Mg2TiO4 (P4322, powder) was studied experimentally, and its unit cell equals a = 5.97 Å, c = 8.41 Å.